Laboratory data

Measurements on TeO2 (Pbca, nanostructure, 2 layers) yield a band gap of 3.7 eV.
Measurements on BaScCuS3 (Cmcm, powder, diffuse reflection spectroscopy) yield a band gap of 2.06 eV.